Some typical values of the gap are 1.03 eV for Hg0.316Cd0.684Se, 2.9 eV for Na2ZnSe2, 2.1 eV for Tl2SiSe3 and 1.54 eV for SrCdSnSe4.